URuGa has no band gap: it is a metal. How wide is the band gap in CuGa₃S₅? It's 2.4 eV. BaGa₂SiS₆ (Eg = 3.75 eV) is a wide-gap material. The conduction band of Al0.2Ga1.8O3 lies about 4.79 eV above its valence band. Cu0.635Ga0.62Ge0.375S2 is known to have a band gap of about 2.29 eV. The valence and conduction bands of Bi₂GaNbO₇ are separated by 2.75 eV.